Forbidden gap
- SrPt3P: 0 eV
- zinc phosphide (Zn3P2): 1.5 eV
- Na0.3K0.7Ag2PS4: 2.89 eV
- lithium zinc phosphide (LiZnP): 2.04 eV